Laboratory data

## BiTeBr (P3m1)
Experimental results
melting point: 799 K

## Na3Sb (P63/mmc)
Experimental results
melting point: 1130 K